Bandgap
- BiI3: 1.7 eV
- Ca6Sb0.94Bi1.06N2: 1.1 eV